The energy gap of BeAu is 0 eV, as it is metallic. Cd0.9Be0.1Te is known to have an energy gap of 1.72 eV.